{"formula": "Ge2Sb2Te5 (P-3m1, 293 K): Measured degree of Ge/Sb order in trigonal Ge2Sb2Te5 at room temperature: Ge occupancy of the inner cation site, near the centre of the nine-layer block (1 would be full order with Ge inside and Sb beside the van der Waals gap, 0.5 random mixing, 0 the reverse order); uncertainty 0.04, with Sb refined to 0.36 on the same site", "source": "measured", "value [site occupancy fraction]": 0.6}